Table 2. Bandgap of some solids
Material	$E_g$ (eV)
TlTaS₃	0.78
Sr₃GeOS₄	4.1
C₁₄H₈S₂	3.25
CeYbS₃	1.3
Lu₂S₃	3.18
BaPS₃	4.3
Sm₂Mn₃Sb₄S₁₂	1.5
Cd₄GeS₆	2.52
SrY₂S₄	3.1
SnS₂	2.2